compound, source, unit cell
"C5H3ClNTe (P21/c, 296 K)", measured, 14.8 Å³ per atom